Ga0.938In0.062As0.059Sb0.941 possesses a forbidden gap of about 0.64 eV.

The conduction band of CeSbSe₂O lies 0.6 eV above its valence band.

With a forbidden gap of approximately 0.16 eV, YPtSb is a narrow-gap material.

The forbidden gap in BaMn₂Sb₂ amounts to about 0.41 eV.

Bi0.3Sb1.7Te3 is a narrow-gap material with a forbidden gap of about 0.2 eV.

The forbidden gap in ErPdSb amounts to approximately 0.28 eV.

For LaRhSb, the forbidden gap is zero.

Take the forbidden gap of Pb₁₀Ag₃Sb₁₁S₂₈ to be about 1.39 eV.

The conduction band of Y₂InSbO₇ lies 2.62 eV above its valence band.

ZnSb is characterized by a forbidden gap of about 0.56 eV.